Bandgap
- Yb(MnSb)2: 0.4 eV
- Mn0.55Zn0.45GeN2: 2.6 eV
- La2MnNiO6: 1.4 eV
- MnSi: 0 eV